For MnTa4S8, the band gap is zero. How wide is the band gap in SnC2(SN)2? It's 3.37 eV. For CaIn2S4, the band gap is about 1.98 eV. With a band gap of about 1.36 eV, Fe2GeS4 is a semiconductor.